Take the gap of neodymium orthochromite to be 3.1 eV.

With a gap of 3.0 eV, chromic chloride (CrCl₃) is a semiconductor.

Cr₃B₂ has a gap of 0 eV. It is a metal.

YCoC has no gap: it is a metal.